When CaNiGe2O6 (C2/c, powder, for Ni, 1.4 K) is measured, the ordered moment is 2.09 μB.

When Fe3Si (Fm-3m, for Fe) is measured, the ordered moment is 1.2 μB.

When BaMn2P2 (I4/mmm, give or take 0.1, at a low temperature, for Mn) is measured, the ordered moment is 4.2 μB.

Researchers measured NpIr2 (Fd-3m, polycrystal, for Np) and found that its ordered moment is 0.6 μB.